The band gap in Lu3NbO7 amounts to 3.8 eV.

The conduction band of gadolinium manganite lies about 1.2 eV above its valence band.

SrPd3O4 is a narrow-gap material with a band gap of 0.22 eV.

Take the band gap of NaSc(SeO3)2 to be around 5.5 eV.

Beryllia is characterized by a band gap of about 10.6 eV.

For LuRhO3, Eg = 2.2 eV.